formula, source, unit cell
"Zr5Sb3 (P63/mcm, powder, hexagonal Mn5Si3-type)", experimental, "a = 8.405 Å, c = 5.764 Å"
"NdH3(CO2)3 (R3m, 296 K)", experimental, "a = 10.592 Å, c = 4.064 Å"
"ScN (Fm-3m, film, 298 K)", experimental, a = 4.505 Å
"C7H5I2O2Re (C2/m, 293 K)", experimental, 15.91 Å³ per atom
"VSe (P63/mmc, powder)", experimental, "a = 3.66 Å, c = 5.988 Å"
"Fe0.88Mn0.12Pt (P4/mmm, 45 nm)", experimental, c = 3.715 Å
CoNiP4O12 (C2/c), experimental, 11.67 Å³ per atom
K4Mn3F12 (I41/amd), experimental, "a = 8.322 Å, c = 16.43 Å, 14.97 Å³ per atom"
BaCdP2O7 (P-1), experimental, 13.45 Å³ per atom
As4S5 (P21/m), experimental, "a = 7.98 Å, b = 8.1 Å, c = 7.14 Å"
MnP4O11 (P-1), experimental, 12.91 Å³ per atom
Na3CuO3 (Cmce), experimental, "a = 10.948 Å, b = 12.036 Å, c = 16.381 Å, 12.85 Å³ per atom"